Experimental results

compound	value (experimental) [meV/GPa]
NiWO4 (P2/c): Pressure coefficient dEg/dP of the fundamental band gap of wolframite NiWO4 (negative: the gap narrows under compression)	-12
SrCrO4 (P21/c, monazite-type): dEg/dP of indirect gap, linear fit	17
BaFe2As2 (I4/mmm, tetragonal, 300 K): mean Fe phonon energy, in-plane polarization	0.43
WSe2 (P-6m2, nanostructure, 1 layer, 295 K): Pressure coefficient of the direct K-K (A) exciton photoluminescence peak of monolayer WSe2 under hydrostatic pressure up to 5.42 GPa at room temperature; positive means the peak moves to higher energy with pressure	31.5